For Y₂NiMnO₆, $E_g$ = 1.68 eV.

Y₂Co₁₇ is a metal ($E_g$ = 0 eV).